Band-gap energy
- niobium triselenide: 0 eV
- Ga0.995B0.005Se: 1.96 eV
- germanium selenide (GeSe): 1.16 eV
- AgBiSeO: 0.95 eV
- ZnSe0.5Te0.5: 2.3 eV
- Hg4BiSe2Cl5: 2.53 eV
- NbAgSe2O7: 3.12 eV
- CuBiSeCl2: 1.33 eV
- Zn0.33Cd0.67Se: 1.99 eV
- Cd0.56Mg0.44Se: 2.7 eV